Reported measurements

- C2H2ON2 (P21/m, 293 K): unit cell (measured) 10.78 Å³ per atom
- CoSn (P6/mmm, hexagonal CoSn-type kagome): unit cell (measured) a = 5.272 Å, c = 4.246 Å
- Rb2AgVSe4 (Fddd): unit cell (measured) a = 5.995 Å, b = 13.7 Å, c = 23.927 Å
- Tb2B2C3 (Cmmm): unit cell (measured) a = 3.412 Å, b = 13.699 Å, c = 3.669 Å